RbH3(SeO3)2 is a wide-gap material. Its band gap is 4.84 eV.

ZnO is a wide-gap material with a band gap of 3.35 eV.

AgGaO2 (β) is a semiconductor with a band gap of approximately 2.18 eV.

How wide is the band gap in LiB3O5? It's approximately 7.78 eV.

Consider Al2O3 (sapphire), which has a band gap of 9.0 eV.

What is the band gap of ScV0.3P0.7O4? It is 3.94 eV.

Ce4Se3O4 and BiGaTeO6 have band gaps of 1.69 and 3.49 eV, respectively.

Ba2YTaO6's band gap is about 4.6 eV.

RbOs2O6 is a metal, with no band gap.